| Compound | Energy gap (eV) |
|---|---|
| CaF₂ | 12.0 |
| LiBaF₃ | 9.8 |
| EuAgSeF | 2.11 |
| K₂SbF₂Cl₃ | 4.01 |
| Sr2F2Bi0.667S2 | 1.85 |
| BaFMgBi | 0.9 |